Values from experiment

## MgO (Fm-3m): Mg fraction above which frustrated antiferromagnetism in rock-salt Ni(1-x)Mg(x)O gives way to a cluster spin glass (Ni fraction below 0.4), which extends to x = 0.75
Lab-measured results
value: 0.6 Mg fraction x in Ni(1-x)Mg(x)O